CePdAl3 is a metallic conductor, and has no band gap.

KCeSiS4 has a 2.68 eV band gap.

Ce2SiS5 is a semiconductor whose band gap is approximately 2.34 eV.

Cs2NaLa0.995Ce0.005Br6 exhibits a band gap of around 5.95 eV.

CePd2Al is metallic, so its band gap is 0 eV.

For Ce2CoIn8, the band gap is zero.

CeRh3 has a band gap of 0 eV. It is a metal.

CeBRh3 is a metallic conductor, and has no band gap.

CeErS3 possesses a band gap of 1.3 eV.

CePtAl3 has a band gap of 0 eV. It is a metal.